BaHgGeSe4 exhibits a forbidden gap of 2.49 eV.

Ge2Zr has no forbidden gap: it is a metal.

LiGe2N3 possesses a forbidden gap of approximately 4.16 eV.

Bi12GeO20 exhibits a forbidden gap of 3.25 eV.

The forbidden gap of Sm(FeGe)2 is 0 eV, as it is metallic.

For Ge0.825Sn0.175, E_g = 0.38 eV.

With a forbidden gap of about 1.15 eV, zinc germanium arsenide is a semiconductor.

Ge30P16Te8 is a semiconductor whose forbidden gap is 0.62 eV.

Ag0.5Ga0.5Ge0.5Se2 exhibits a forbidden gap of about 1.86 eV.

LuGe2 is a metal (E_g = 0 eV).